For TlSbS2, the forbidden gap is around 1.56 eV. PtTl2 is a metal (E_g = 0 eV). K8Na3Tl13 is a metal (E_g = 0 eV). Tl4Sn5S12 is a semiconductor with a forbidden gap of approximately 1.51 eV. The valence and conduction bands of Tl2SnS3 are separated by around 1.44 eV. Tl3AsS4 is characterized by a forbidden gap of around 1.8 eV.